Laboratory data

HoCuMo2O8 (Pbca) was studied experimentally, and its unit cell equals a = 9.696 Å, b = 14.547 Å, c = 10.168 Å, 14.94 Å³ per atom.